TeI (α) has a band gap of approximately 1.32 eV. Pb0.9Cd0.1I2 is a semiconductor with a band gap of around 2.4 eV. With a band gap of about 2.53 eV, TlPb2Br3I2 is a semiconductor. (TaSe4)2I is a narrow-gap material. Its band gap is 0.26 eV.